Values from experiment

ScAlO3 (Pnma, powder): Pressure derivative of the bulk modulus, dK/dP, of ScAlO3 perovskite under hydrostatic compression (not biaxial strain) up to 3 GPa at room temperature; positive means stiffening with pressure | measured | value 3.8 GPa per GPa